| Material | Eg (eV) |
|---|---|
| LaFeSiH | 0 |
| LaCu₅ | 0 |
| lanthanum(III) molybdate | 3.6 |
| lanthanum orthovanadate (LaVO₄) | 3.5 |
| lanthanum molybdenum sulfide (LaMo₆S₈) | 0 |
| LaRh₂ | 0 |